| Material | Band gap (eV) |
|---|---|
| BiAgOS | 1.5 |
| antimony(III,V) oxide | 3.26 |
| Cd3Se3O10 | 4.39 |
| Rb1.54Cu0.77Ti7.23O16 | 2.35 |
| cerium vanadate (CeVO4) | 1.8 |
| PrO2 | 2.0 |